Another example is barium chromate, with a bandgap of about 2.63 eV. Ba0.35Sr0.65Si2 is known to have a bandgap of around 1.15 eV. BaCu₃InS₄ is a semiconductor with a bandgap of 2.02 eV. The conduction band of Ba2MnO2Ag1.86Se2 lies 1.18 eV above its valence band. Ba₅In₄Bi₅ is a metal, with no bandgap. Sr0.98Ba0.02SnO3 and BaGeOS₂ have bandgaps of 3.97 and 4.43 eV, respectively. The valence and conduction bands of Ba₃GeO are separated by around 0.58 eV. For Ba₂In₂Si₃O₁₀S, E_g = 4.64 eV. The valence and conduction bands of barium thioaluminate (BaAl₂S₄) are separated by 4.1 eV.